Experimental results

- Ho2Ir2O7 (Fd-3m, powder, cubic pyrochlore, 1.5 K): magnetic order (measured) antiferromagnetic
- NdZnPO (R-3m, with k = (1/2, 0, 1/2), at 0.3 K, by neutron diffraction, on a powder): magnetic order (measured) antiferromagnetic
- CeMnGe (P4/nmm, of the Ce moments, with antiferromagnetic Mn layers and ferromagnetic Ce layers, at 2 K, by neutron diffraction, on a powder, for Ce): magnetic order (measured) antiferromagnetic
- Ce2Ge5Rh3 (Ibam, in a pattern that keeps the crystal's unit cell, at 1.6 K, by neutron diffraction, on a polycrystal): magnetic order (measured) antiferromagnetic
- Cu4MnSn (F-43m, at 22 K, by neutron diffraction): magnetic order (measured) antiferromagnetic
- CaCo2P2 (I4/mmm, powder, ThCr2Si2-type collapsed tetragonal): magnetic order (measured) antiferromagnetic
- TbCo2Ge2 (I4/mmm, of the Tb moments, by neutron diffraction, at low temperature, for Tb): magnetic order (measured) antiferromagnetic
- As2PdO6 (P-31m, in ferromagnetic layers that alternate along c, at 5 K, by neutron diffraction, on a powder): magnetic order (measured) antiferromagnetic
- Al3CuNd (I4mm, in an incommensurate pattern with two propagation vectors, by neutron diffraction, on a powder, at low temperature): magnetic order (measured) antiferromagnetic
- FFeLiO4S (P-1, in a pattern analogous to G type, at 2 K, by neutron diffraction, on a powder): magnetic order (measured) antiferromagnetic
- CoO (Fm-3m, in a type-II pattern, at 6 K, by elastic neutron scattering, on a single crystal): magnetic order (measured) antiferromagnetic
- NpSn3 (Pm-3m, at low temperature): magnetic order (measured) antiferromagnetic
- LiNiO2 (R-3m, with disordered, slowly fluctuating moments below 12 K, by muon spin relaxation, on a polycrystal): magnetic order (measured) none
- Tb2Ni2In (Cmmm, powder, orthorhombic Mn2AlB2-type, 1.55 K): magnetic order (measured) antiferromagnetic
- Cr2B (Fddd, down to 2 K, by magnetisation measurements, on a polycrystal): magnetic order (measured) none
- FePd2Te2 (P21/m, monoclinic layered): magnetic order (measured) ferromagnetic
- FeMoClO4 (P4/nmm): magnetic order (measured) antiferromagnetic
- NdFe2Al10 (Cmcm, orthorhombic YbFe2Al10 type, 1.7 K): magnetic order (measured) antiferromagnetic
- Li2CoCl4 (Cmmm, powder, low temperature orthorhombic, 3.5 K): magnetic order (measured) antiferromagnetic
- U2Pt2In (P42/mnm, by muon spin relaxation): magnetic order (measured) none
- CrB2 (P6/mmm, in a cycloidal pattern, by neutron scattering, at low temperature): magnetic order (measured) antiferromagnetic
- UAs2 (P4/nmm, tetragonal anti-Cu2Sb type): magnetic order (measured) antiferromagnetic
- Yb2O3 (Ia-3, in a non-collinear pattern, at low temperature): magnetic order (measured) antiferromagnetic
- Na3Co2SbO6 (C2/m, in a zigzag pattern, at 4 K, by neutron diffraction, on a single crystal): magnetic order (measured) antiferromagnetic
- NdNi4Si (Cmmm, of the Nd moments, at 1.5 K, by neutron diffraction, on a powder, for Nd): magnetic order (measured) ferromagnetic
- GdRu2Si2 (I4/mmm, tetragonal I4/mmm): magnetic order (measured) antiferromagnetic
- CeAlPd (Pmmn, at 1.8 K, from susceptibility and magnetisation, on a polycrystal): magnetic order (measured) antiferromagnetic
- DyAsRuO (Pmmn, of the Dy moments, in ferromagnetic layers stacked antiparallel along the 8.0 Å axis, at 1.5 K, by neutron diffraction, on a polycrystal, for Dy): magnetic order (measured) antiferromagnetic
- AlPtU (P-62m, at 1.7 K, from the magnetisation, on a single crystal): magnetic order (measured) ferromagnetic
- Pd2SnU2 (P4/mbm, at 10 K, by neutron diffraction): magnetic order (measured) antiferromagnetic
- CuH4Cl2O2 (Pmna, by magnetic susceptibility, on a powder, at low temperature): magnetic order (measured) antiferromagnetic
- PrSiRu (P4/nmm, of the Pr moments, in ferromagnetic layers coupled antiferromagnetically along c, by neutron diffraction, at low temperature, for Pr): magnetic order (measured) antiferromagnetic